Laboratory data

Q: What unit cell has been measured for CaAl2SiO6 (C2/c)?
A: c = 5.28 Å.

Task: give the experimental result for HoCr3(BO3)4 (R32, powder, 295 K).
Answer: unit cell a = 9.46 Å, c = 7.47 Å

Q: What unit cell has been measured for CsAgCl3 (I4/mmm)?
A: a = 7.22 Å, c = 10.82 Å, 28.2 Å³ per atom.

Q: What unit cell has been measured for PuB6 (Pm-3m)?
A: a = 4.11 Å.

Task: give the experimental result for Cs3Y2Br9 (R-3c).
Answer: unit cell a = 13.64 Å, c = 19.38 Å, 37.2 Å³ per atom

Q: What unit cell has been measured for Nb2Al3Ru (P63/mmc)?
A: a = 5.11 Å, c = 8.33 Å.

Q: What unit cell has been measured for K2Be2Zn2Si3O11 (Imma)?
A: a = 6.76 Å, b = 9.65 Å, c = 14.93 Å, 12.2 Å³ per atom.

Q: What unit cell has been measured for Ti0.666Zr0.334O2 (Pbcn)?
A: a = 4.71 Å, b = 5.49 Å, c = 5 Å.

Q: What unit cell has been measured for C50H52N6O2 (P-1, 100 K)?
A: a = 11.53 Å, b = 13.02 Å, c = 15.24 Å.

Q: What unit cell has been measured for SiPt (Pnma)?
A: b = 3.59 Å.

Task: give the experimental result for C3H6ON6 (P21/c, 295 K).
Answer: unit cell 10.2 Å³ per atom

Q: What unit cell has been measured for Eu5SiCl6O4 (C2/c)?
A: 21.3 Å³ per atom.

Task: give the experimental result for Cs3CdBr5 (I4/mcm).
Answer: unit cell a = 9.56 Å, c = 15.86 Å, 40.3 Å³ per atom

Q: What unit cell has been measured for NaCoC5O2N8H3 (C2/c, 293 K)?
A: 12.1 Å³ per atom.

Task: give the experimental result for NbTe4 (P4/mcc, powder, 295 K).
Answer: unit cell a = 6.5 Å, c = 6.84 Å

Task: give the experimental result for URh2Si2 (I4/mmm).
Answer: unit cell c = 10.03 Å

Q: What unit cell has been measured for Li2Mg2S3O12 (Pbcn)?
A: a = 12.16 Å, b = 8.54 Å, c = 8.69 Å, 11.9 Å³ per atom.

Task: give the experimental result for ScSiNi (Pnma).
Answer: unit cell a = 6.38 Å, b = 4.02 Å, c = 6.93 Å, 14.8 Å³ per atom

Q: What unit cell has been measured for CuTi1.7Co0.3S4 (Fd-3m, 293 K)?
A: a = 9.94 Å.

Q: What unit cell has been measured for K3Pt2O4 (Cmcm)?
A: a = 6.15 Å, b = 9.26 Å, c = 11.51 Å, 18.2 Å³ per atom.

Task: give the experimental result for K6MnSe4 (P63mc).
Answer: unit cell a = 10.26 Å, c = 7.88 Å, 32.7 Å³ per atom

Task: give the experimental result for FeH12C2N2Cl4 (P42/ncm, 90 K).
Answer: unit cell a = 7.16 Å, c = 19.04 Å, 11.6 Å³ per atom

Q: What unit cell has been measured for La3Si2Cl3O7 (P21, 293 K)?
A: 16.3 Å³ per atom.

Task: give the experimental result for ScRuGa (P63/mmc).
Answer: unit cell a = 5.22 Å

Q: What unit cell has been measured for C6H12P2O7N2 (P-1, 293 K)?
A: 9.4 Å³ per atom.

Q: What unit cell has been measured for Rb2Cd5As4 (Cmcm, 200 K)?
A: a = 12.43 Å, b = 7.59 Å, c = 12.51 Å, 26.8 Å³ per atom.

Q: What unit cell has been measured for PdTe0.3Sb0.7 (P63/mmc)?
A: a = 4.1 Å, c = 5.61 Å.

Task: give the experimental result for Cs3Er2I9 (P63/mmc).
Answer: unit cell a = 8.39 Å, c = 21.2 Å, 46.2 Å³ per atom

Task: give the experimental result for TbCuSi (P6/mmm).
Answer: unit cell c = 3.75 Å

Q: What unit cell has been measured for Na4CuMo3O12 (P-1)?
A: 14.3 Å³ per atom.

Q: What unit cell has been measured for Cu2AsClO4 (P21/m)?
A: 14.0 Å³ per atom.

Q: What unit cell has been measured for TmNiBi (F-43m, polycrystal)?
A: a = 6.37 Å.